Measured properties

TiNi (P21/m): Pd content, in % of all atoms, above which the low-temperature martensite of Ti(Ni,Pd) is orthorhombic B19 instead of NiTi's monoclinic B19' (10 at.% Pd is 20% of the Ni replaced) | experimental | value 10 at.% Pd